Table 7. Band gap of some solids
Material	$E_g$ (eV)
Li₂MgSnSe₄	2.62
LiAsSe₂	1.06